Some typical values of the band gap are 1.72 eV for KEuSiS4, 0 eV for EuCuAs, 2.9 eV for CsEuBr3 and 1.12 eV for EuO.